Band gap
- AgAlS2: 3.13 eV
- Sr3Sc2Ag2Se2O5: 2.4 eV